Values from experiment

Q: What unit cell has been measured for PbZrO3 (Pbam, powder, 295 K)?
A: a = 5.88 Å, b = 11.78 Å, c = 8.23 Å.

Task: give the experimental result for YPtMg (P-62m, powder).
Answer: unit cell a = 7.31 Å, c = 4.08 Å

Task: give the experimental result for CoH8C3N2O6 (P212121, 200 K).
Answer: unit cell a = 7.31 Å, b = 7.94 Å, c = 13.85 Å, 10.0 Å³ per atom

Task: give the experimental result for C6H9O5N3 (P-1, 120 K).
Answer: unit cell 9.3 Å³ per atom

Task: give the experimental result for Cu2SnS3 (Cc, powder).
Answer: unit cell a = 6.66 Å, b = 11.54 Å, c = 6.66 Å

Q: What unit cell has been measured for TmNiSb (F-43m)?
A: a = 6.24 Å, 20.3 Å³ per atom.

Task: give the experimental result for Na5V2P3O15 (Cm).
Answer: unit cell 13.0 Å³ per atom

Task: give the experimental result for EuFe1.5Ru0.5As2 (I4/mmm).
Answer: unit cell a = 3.97 Å, c = 11.85 Å

Task: give the experimental result for Ge3Bi2Te6 (R-3m, powder).
Answer: unit cell a = 4.27 Å, c = 62.63 Å

Q: What unit cell has been measured for Na3Cr2P3S12 (P21/c)?
A: 23.6 Å³ per atom.

Task: give the experimental result for RbC8I3N6 (Pm-3m, 296 K).
Answer: unit cell a = 7.41 Å, 22.6 Å³ per atom

Task: give the experimental result for ZrC0.82 (Fm-3m).
Answer: unit cell a = 4.7 Å

Task: give the experimental result for Ba2InRuO6 (P-3m1).
Answer: unit cell a = 5.87 Å, c = 14.44 Å, 14.3 Å³ per atom

Q: What unit cell has been measured for Ba3NaIr2O9 (P63/mmc, powder, 6H hexagonal perovskite, 300 K)?
A: a = 5.86 Å, c = 14.62 Å.

Q: What unit cell has been measured for BaLiF3 (Pm-3m)?
A: a = 4 Å.

Task: give the experimental result for BaGe2As2 (P42mc).
Answer: unit cell a = 7.79 Å, c = 8.66 Å, 26.3 Å³ per atom

Q: What unit cell has been measured for YF3 (Pnma, orthorhombic beta-YF3 type, Pnma setting, 293 K)?
A: a = 6.37 Å, b = 6.86 Å, c = 4.39 Å.

Q: What unit cell has been measured for C4H5O5N3 (P-1, 170 K)?
A: 9.8 Å³ per atom.

Task: give the experimental result for RbSbSO4F2 (Pna21).
Answer: unit cell a = 9.6 Å, b = 11.51 Å, c = 5.2 Å, 16.0 Å³ per atom

Q: What unit cell has been measured for Cu0.5Zn0.5Cr2Se4 (Fd-3m, 295 K)?
A: a = 10.42 Å.

Q: What unit cell has been measured for Zn3P2 (P42/nmc)?
A: a = 8.1 Å, c = 11.45 Å, 18.8 Å³ per atom.

Task: give the experimental result for Sr8Tl3CrCu4O20 (Cmmm).
Answer: unit cell a = 15.24 Å, b = 17.68 Å, c = 3.78 Å, 14.1 Å³ per atom

Q: What unit cell has been measured for CaIrO3 (Cmcm, 205 K)?
A: a = 3.14 Å, b = 9.88 Å, c = 7.3 Å, 11.3 Å³ per atom.

Task: give the experimental result for SrIn2O4 (Pnma).
Answer: unit cell a = 9.81 Å, b = 3.27 Å, c = 11.45 Å, 13.1 Å³ per atom